Eg(Cu0.65Ga0.615Ge0.375S2) = 2.36 eV. The conduction band of Sm4GaSbS9 lies 2.23 eV above its valence band. Ga2Se3 (sphalerite) (Eg = 1.98 eV) is a semiconductor. What is the band gap of Ga0.8In1.2Se3? It is 2.19 eV. It takes 0.54 eV to lift an electron across the band gap of In0.82Ga0.18As. Nb5Ga3 has a band gap of 0 eV. It is a metal. The band gap of GaZr2 is 0 eV, as it is metallic. Eg(Ga0.997B0.003Se) = 1.96 eV. It takes around 2.2 eV to lift an electron across the band gap of GaP0.8As0.2. Consider Ga2.25As0.75Se2.25, which has a band gap of 1.7 eV.